Experimental results

composition, source, unit cell
"C8H4O6U (C2/c, 293 K)", experimental, 11.80 Å³ per atom
TiHfInC (P63/mmc), experimental, c = 14.43 Å
"KFeC6N3O3 (R-3, 293 K)", experimental, "a = 6.956 Å, c = 37.063 Å, 18.49 Å³ per atom"
K2SiAs2 (Ibam), experimental, b = 13.132 Å
BiFe0.90Ni0.10O3 (R3c), experimental, "a = 5.579 Å, c = 13.884 Å"
"C3H9ON6I (P-1, 293 K)", experimental, 11.02 Å³ per atom
CuZn4 (P63/mmc), experimental, "a = 2.738 Å, c = 4.294 Å"
Ag0.925Sb0.075 (Fm-3m), experimental, a = 4.128 Å